Another example is Ba3Lu4O9, with a band gap of 5.64 eV.

Ag2BaSnSe4 possesses a band gap of 1.42 eV.